Tungsten carbide has no gap: it is a metal.

Niobium carbide is a metallic conductor, and has no gap.

ThPd2B2C is metallic, so its gap is 0 eV.

The conduction band of KCdCO3F lies 5.11 eV above its valence band.

Take the gap of K2Pb3C3O9F2 to be 4.32 eV.

Tantalum hemicarbide (Ta2C) is metallic, so its gap is 0 eV.

Titanium silicocarbide (Ti3SiC2) is a metal ($E_g$ = 0 eV).

Ti3GeC2 has a gap of 0 eV. It is a metal.

KHgC4 is metallic, so its gap is 0 eV.

B4.3C ($E_g$ = 2.09 eV) is a semiconductor.